Ca3Al2Ge3O12's forbidden gap is around 6.0 eV. CaNi2As2 is a metal, with no forbidden gap. CaNi2 is a metal, with no forbidden gap. CaC6 is a metal (Eg = 0 eV).